It takes about 5.38 eV to lift an electron across the band gap of Sr2ScO3F. It takes 3.1 eV to lift an electron across the band gap of Cs2NaScI6. CuScO2 is a wide-gap material with a band gap of 3.5 eV. For Re24Sc5, the band gap is zero.